Laboratory data

| compound | value [A], measured |
|---|---|
| Mg (P63/mmc, powder, 300 K): Lattice constant c of hcp Mg under a pressure of 17.65 GPa at 300 K (about 5.21 A at zero pressure) | 4.726 |
| LaAlO3 (Pm-3m): Lattice constant a of cubic LaAlO3 compressed to a hydrostatic pressure of 15.35 GPa | 3.7099 |
| CaGeO3 (P-1): Mean cation-oxygen bond length of the mixed tetrahedral site T3 (96.5% Ge, 3.5% Si) in wollastonite-type CaGeO3 with 15% of the Ge replaced by Si | 1.739 |
| KBe2BO3F2 (R32, 291.4 K): Lattice constant c (hexagonal axes, six formula units, a cell doubled along c relative to the usual R32 phase) of the centrosymmetric R-3c polymorph of KBe2BO3F2 at 291.4 K | 37.487 |
| NaS (P-62m): Lattice constant c of NaS in its P63/mmc form (β-Na2S2, Li2O2 type with S2 dumbbells along c, 4 NaS per cell). The P-62m form (α-Na2S2, 6 NaS per cell) has c = 5.394 Å in the same study | 10.228 |
| ZnS (F-43m, film): Se-Zn nearest-neighbour bond length (±0.01 Å) with 64% of the S in ZnS replaced by Se, against 2.45 Å in pure ZnSe | 2.44 |
| Sb (R-3m, powder, 295 K): Lattice constant a (hexagonal axes) under a hydrostatic pressure of 2.22 GPa; the value itself, not a change | 4.2687 |
| LaAlO3 (Pm-3m): Lattice constant a of cubic LaAlO3 compressed to a hydrostatic pressure of 50.13 GPa | 3.5779 |